Energy gap
- silver aluminium telluride (AgAlTe2): 2.27 eV
- Ag3AuTe2: 0.58 eV
- YCuTe2: 0.6 eV
- Sc6OsTe2: 0 eV
- Tl2Hg3Te4: 0.9 eV
- calcium monotelluride: 4.1 eV